Table 2. Bandgap of some solids
Material	$E_g$ (eV)
YCuOSe	2.58
Cu2CdGeS1.6Se2.4	1.61